Sr₁₈Ge₉O₅S₃₁ is known to have a band gap of about 3.61 eV.

With a band gap of around 2.7 eV, Mg0.375Mn0.625GeN2 is a semiconductor.

Going from Cd₂GeO₄ to Cd₁₂Ge₁₇B₈O₅₈, the band gap rises from 3.15 eV to 4.27 eV.

LiGe₂N₃ (Eg = 4.16 eV) is a wide-gap material.

The valence and conduction bands of Li₂CdGeS₄ are separated by about 3.15 eV.